Reported measurements

composition & method & bulk modulus [GPa] \\
\hline
BaCa(CO3)2 (P21/m, barytocalcite, monoclinic, 300 K) & experiment & 57 \\
Cr3Te4 (C2/m, powder) & experiment & 43 \\
HfC0.967 (Fm-3m, 296 K) & experiment & 242.6 \\
SiO2 (P42/mnm, rutile type) & experiment & 306 \\
AgGaS2 (I-42d) & experiment & 72.2 \\
EuPd3S4 (Pm-3, powder, cubic, charge-ordered NaPt3O4-derived, 300 K) & experiment & 109.7 \\
Fe2CoO4 (Fd-3m) & experiment & 176.1 \\
RbCoF3 (Pm-3m) & experiment & 80.1 \\
As2O3 (P21/c, powder) & experiment & 21 \\
Mo (Im-3m, body-centred cubic) & experiment & 272 \\
Fe0.94O (Fm-3m) & experiment & 153 \\
Li (Im-3m) & experiment & 12.4 \\
CuBr (F-43m, powder) & experiment & 36.6 \\
GdVO4 (I41/amd, powder) & experiment & 114.6 \\
OsN2 (Pnnm) & experiment & 358 \\
Tb2Ti2O7 (Fd-3m, 300 K) & experiment & 206.3 \\
FeSb2 (Pnnm, orthorhombic marcasite-type) & experiment & 84 \\
Ba2ZnTeO6 (R-3m, 12-layer polytype, powder) & experiment & 108 \\